tetratitanium heptaoxide
Band gap: 0.25 eV

BaPb0.75Bi0.25O3
Band gap: 0 eV

samarium copper oxide
Band gap: 1.2 eV

Hg2Nb2O7
Band gap: 1.8 eV

yttrium iridate (Y2Ir2O7)
Band gap: 0.4 eV

lanthanum rhodate (LaRhO3)
Band gap: 1.6 eV